Measured properties

Task: give the experimental result for Y6Ga4Pt13 (Im-3m, 293 K).
Answer: unit cell a = 9.447 Å, 18.33 Å³ per atom

Q: What unit cell has been measured for Zr (P63/mmc, hcp (A3))?
A: a = 3.233 Å.

Task: give the experimental result for CoH6C2O6 (P21/c, 100 K).
Answer: unit cell 9.44 Å³ per atom

Q: What unit cell has been measured for LaInCu2 (Fm-3m)?
A: a = 6.845 Å, 20.04 Å³ per atom.

Task: give the experimental result for Ba2CoWO6 (Fm-3m).
Answer: unit cell a = 8.108 Å, 13.33 Å³ per atom

Q: What unit cell has been measured for Sm4Se3O4 (Amm2, 293 K)?
A: a = 8.401 Å, b = 3.94 Å, c = 12.638 Å, 19.02 Å³ per atom.

Task: give the experimental result for NbFeO4 (P2/c, powder, 295 K).
Answer: unit cell a = 4.649 Å, b = 5.616 Å, c = 4.996 Å

Task: give the experimental result for Cu0.01Bi2SeS2 (Pnma).
Answer: unit cell a = 11.504 Å, b = 4.025 Å, c = 11.296 Å

Q: What unit cell has been measured for Mn2PH2CO7 (P21/c, 296 K)?
A: 11.57 Å³ per atom.

Task: give the experimental result for TiS3 (P21/m, powder, 295 K).
Answer: unit cell a = 4.968 Å, b = 3.401 Å, c = 8.81 Å

Task: give the experimental result for Li (P63/mmc, 78 K).
Answer: unit cell a = 3.111 Å, c = 5.093 Å, 21.34 Å³ per atom

Task: give the experimental result for Na4Zr2Si3O12 (R3c).
Answer: unit cell a = 9.188 Å, c = 22.203 Å, 12.88 Å³ per atom

Q: What unit cell has been measured for TaC0.932 (Fm-3m)?
A: a = 4.456 Å.

Q: What unit cell has been measured for C9H6Br3N (P-1, 120 K)?
A: 13.09 Å³ per atom.

Task: give the experimental result for H4PbC3ClO2 (P21/c, 296 K).
Answer: unit cell 11.44 Å³ per atom

Q: What unit cell has been measured for C26H12Br4FeO2S12 (C2/c, 296.1 K)?
A: a = 39.69 Å, b = 7.01 Å, c = 13.14 Å.

Task: give the experimental result for SrAl2(SiO4)2 (C2/c, 293 K).
Answer: unit cell b = 12.963 Å

Task: give the experimental result for Sr3ZrTi2O9 (Pm-3m).
Answer: unit cell a = 3.958 Å

Task: give the experimental result for PrLuO3 (Pnma, powder).
Answer: unit cell a = 5.991 Å

Task: give the experimental result for C6H6ON2 (P21/c, 150 K).
Answer: unit cell 9.62 Å³ per atom

Q: What unit cell has been measured for Kr (P63/mmc, film, 26 K)?
A: c = 6.53 Å.

Q: What unit cell has been measured for La3AgSnSe7 (P63)?
A: a = 10.805 Å, c = 6.245 Å.

Q: What unit cell has been measured for C9H10N2 (P-1, 223 K)?
A: 9.42 Å³ per atom.

Q: What unit cell has been measured for BaCu2S2 (I4/mmm)?
A: a = 3.91 Å.

Q: What unit cell has been measured for NdAgZnAs2 (P-3m1)?
A: a = 4.27 Å, c = 6.889 Å.

Task: give the experimental result for CaMn2Ge2 (I4/mmm, powder, 270 K).
Answer: unit cell a = 4.153 Å, c = 10.864 Å

Task: give the experimental result for ZrNCl (R-3m).
Answer: unit cell a = 3.605 Å, c = 27.672 Å

Task: give the experimental result for SiO2 (P41212, 10 K).
Answer: unit cell a = 4.957 Å, c = 6.89 Å, 14.11 Å³ per atom

Q: What unit cell has been measured for UCu2(PO5)2 (C2/m)?
A: a = 14.04 Å, b = 5.76 Å, c = 5.028 Å.

Task: give the experimental result for C16H18Br2N2NiO2S4 (P-1, 293 K).
Answer: unit cell 12.59 Å³ per atom

Q: What unit cell has been measured for GeTe (Fm-3m)?
A: a = 6.012 Å, 27.16 Å³ per atom.

Task: give the experimental result for Cs2SiP2 (Ibam).
Answer: unit cell a = 14.127 Å, b = 7.462 Å, c = 6.196 Å